Measured properties

[experimental] Mo (Im-3m): Approximate relative slope (1/a)(da/dx) of the bcc lattice parameter of Mo-Ti solid solutions with Ti atomic fraction x, at 80 at.% Ti, from a cubic fit to X-ray lattice parameters (positive means Ti expands the lattice). It does not apply to dilute Ti: the measured lattice parameter stays almost constant from pure Mo to about 20 at.% Ti: value = 0.07 per unit Ti atomic fraction